NbC0.5 is a metallic conductor, and has no band gap. Sc3CoC4 is a metallic conductor, and has no band gap. Na3C3N3O3 (Eg = 5.06 eV) is an insulator. C8Cs is a metallic conductor, and has no band gap. Another example is CH4N2O, with a band gap of about 6.18 eV. The band gap of ErNi2B2C is 0 eV, as it is metallic.